Band gap
- Sr2CaTeO6: 3.75 eV
- Ca2Nb2O7: 4.3 eV
- CaTa2O6: 4.0 eV
- Ca2Al3Si4: 0 eV
- Ca2P2O7: 8.3 eV
- CaPd2Ge2: 0 eV